| Crystal | $E_g$ (eV) |
|---|---|
| LaCu2Si2 | 0 |
| Ce3Br(SiS4)2 | 2.82 |
| iron monosilicide (FeSi) | 0.06 |
| TaGeSi | 0 |
| Ba0.42Sr0.58Si2 | 1.17 |
| Tl4SiS4 | 2.2 |